VS₄ has a 1.0 eV band gap.

Ag₃AsS₃ possesses a band gap of 2.0 eV.

Li₂ZnGeS₄ has a 4.07 eV band gap.

Lu₂S₃ has a wider band gap (3.18 eV) than MnSb₂S₄ (1.0 eV).

Ba2As2S4.8Se0.2 is a semiconductor. Its band gap is 1.92 eV.

It takes approximately 1.55 eV to lift an electron across the band gap of Ba₂BiInS₅.

Rh₂S₃ is a semiconductor. Its band gap is approximately 0.8 eV.

CuInS0.8Se1.2 possesses a band gap of about 1.09 eV.

Take the band gap of AgGaS₂ to be approximately 2.7 eV.